Measured properties

ZrCoSb (F-43m, elastic) | lab-measured | Debye temperature 399 K
Fe (Im-3m) | lab-measured | Debye temperature 477 K
YNiGe3 (Cmmm, from the heat capacity, on a single crystal) | lab-measured | Debye temperature 236 K
NbN (P63/mmc, ceramic, hexagonal epsilon-NbN, elastic, 300 K) | lab-measured | Debye temperature 738 K
NaF (Fm-3m, elastic) | lab-measured | Debye temperature 491.5 K
Al2O3 (R-3c, elastic) | lab-measured | Debye temperature 1026 K
Sb (R-3m, calorimetric) | lab-measured | Debye temperature 210 K
Nb6Hf (Im-3m, calorimetric) | lab-measured | Debye temperature 239.5 K
CdSnAs2 (I-42d, ceramic, chalcopyrite, calorimetric) | lab-measured | Debye temperature 228 K
YbZn2Sb2 (P-3m1, trigonal CaAl2Si2 type, calorimetric) | lab-measured | Debye temperature 204 K
Ge (Fd-3m) | lab-measured | Debye temperature 374 K
LuMnSi (Pnma, polycrystal, calorimetric) | lab-measured | Debye temperature 333 K
MgPd1.25Sb (F-43m, calorimetric) | lab-measured | Debye temperature 287 K
Sn0.825In0.175Te (Fm-3m, calorimetric) | lab-measured | Debye temperature 185.6 K
BaAg2SnSe4 (I222, polycrystal, calorimetric) | lab-measured | Debye temperature 160 K
Sr2Mn2CuAs2O2 (I4/mmm, calorimetric) | lab-measured | Debye temperature 260 K